Values from experiment

compound & method & saturation moment per atom [μB] \\
\hline
URhSi (Pnma, 1.5 K) & experiment & 0.1667 \\